Values from experiment

| composition | electron affinity [eV], measured |
|---|---|
| SnH5CI3N2 (Amm2, film) | 4.1 |
| Ga2O3 (C2/m, (100) face) | 4 |